Ag0.5Ga0.5Ge0.5Se2 possesses a band gap of around 1.86 eV.

TlGaSn2Se6 (Eg = 1.86 eV) is a semiconductor.